Experimental results

ZnH10C4O6 (C2/c, 110 K) | measured | unit cell 9.60 Å³ per atom
RbOsF6 (R-3, powder) | measured | unit cell a = 7.64 Å
Na2P3H27N8 (P21/m, 123 K) | measured | unit cell 10.16 Å³ per atom
CsMnH4Cl3O2 (Pcca, 293 K) | measured | unit cell a = 9.031 Å, b = 7.264 Å, c = 11.431 Å, 17.04 Å³ per atom
LaSiRu (P4/nmm) | measured | unit cell a = 4.211 Å, c = 7.078 Å, 20.92 Å³ per atom
K2Si2O5 (Cc, 150 K) | measured | unit cell 15.15 Å³ per atom
MgNi3C0.965 (Pm-3m, 295 K) | measured | unit cell a = 3.81 Å
H6C6SI2 (P21/c, 150 K) | measured | unit cell 15.01 Å³ per atom
BaFe2S3 (Cmcm, 295 K) | measured | unit cell a = 8.776 Å, b = 11.225 Å, c = 5.283 Å
CoV2O4 (Fd-3m, powder) | measured | unit cell a = 8.384 Å
H5C3NO (P21/c, 293 K) | measured | unit cell 8.79 Å³ per atom
C2H3 (P-1, 226 K) | measured | unit cell 8.29 Å³ per atom
Ca0.996Eu0.004AlSiN3 (Cmc21) | measured | unit cell a = 9.778 Å, b = 5.639 Å, c = 5.053 Å
LuPO4 (I41/amd) | measured | unit cell a = 6.792 Å, c = 5.955 Å, 11.45 Å³ per atom
CaH4SO6 (C2/c) | measured | unit cell 10.28 Å³ per atom
AsS (P21/c) | measured | unit cell 25.21 Å³ per atom
RbTeAu (Pmma) | measured | unit cell a = 5.936 Å, b = 5.078 Å, c = 7.205 Å, 36.20 Å³ per atom
Tl3.14Ag0.86Mo2O8 (P-3m1, 295 K) | measured | unit cell a = 6.098 Å, c = 7.86 Å
Au3Pt2 (Fm-3m) | measured | unit cell a = 4.012 Å
SrYb2O4 (Pnma) | measured | unit cell a = 9.98 Å, b = 3.345 Å, c = 11.73 Å, 13.99 Å³ per atom
C5H6O4N4 (P21/c, 200 K) | measured | unit cell 10.26 Å³ per atom
H5C4SNO4 (P-1, 150 K) | measured | unit cell 10.29 Å³ per atom
Te2H2O3F4 (Fdd2) | measured | unit cell a = 11.623 Å, b = 20.902 Å, c = 4.759 Å, 13.14 Å³ per atom
AgAlSe2 (I-42d, powder) | measured | unit cell c = 10.83 Å